Laboratory data

Q: What unit cell has been measured for SnPd2 (Pnma)?
A: b = 4.324 Å.

Task: give the experimental result for Co1.2MnGa1.8 (F-43m).
Answer: unit cell a = 5.835 Å

Task: give the experimental result for Zn3C6O8N8H10 (P21/c, 120 K).
Answer: unit cell 10.25 Å³ per atom

Q: What unit cell has been measured for KNaTeH6O6 (P31c)?
A: a = 6.55 Å, c = 8.98 Å, 11.12 Å³ per atom.

Task: give the experimental result for Cr2WO6 (P42/mnm).
Answer: unit cell a = 4.571 Å, c = 8.853 Å, 10.28 Å³ per atom

Q: What unit cell has been measured for RbBe4B3O9 (Pnma, 295 K)?
A: a = 8.496 Å, b = 13.274 Å, c = 6.292 Å, 10.44 Å³ per atom.

Q: What unit cell has been measured for C7H5NOS (P21, 165 K)?
A: 10.97 Å³ per atom.

Q: What unit cell has been measured for KPb (I41/acd)?
A: a = 11.532 Å, c = 18.868 Å, 39.21 Å³ per atom.